Zn(OH)F is a wide-gap material whose bandgap is around 3.6 eV.

Na2HC3N3O3 has a bandgap of 5.06 eV.

C14H8S2 is a wide-gap material whose bandgap is 3.25 eV.

C6H6 is characterized by a bandgap of approximately 8.0 eV.

It takes 2.49 eV to lift an electron across the bandgap of C7H8N2O2.

For NH4Be2BO3F2, the bandgap is approximately 8.12 eV.